| compound | value [GPa/GPa], lab-measured |
|---|---|
| FeSi (P213, powder, 300 K): Pressure derivative of the isothermal bulk modulus, dKT/dP at zero pressure and 300 K, from compression up to 50.7 GPa (positive means stiffening under compression; K0T = 184.7 GPa) | 4.75 |